Reported measurements

Experiments find that Ca2InN (Cmcm, from the heat capacity's jump, on a polycrystal) has a superconducting temperature of 0.6 K.
Experiments find that Y3Os8B6 (Fmmm) has a superconducting temperature of 5.8 K.
Experiments find that CuS2 (Pa-3, by resistivity and heat capacity, on a single crystal) has a superconducting temperature of 1.5 K.
Experiments find that SiMo3 (Pm-3n) has a superconducting temperature of 1.3 K.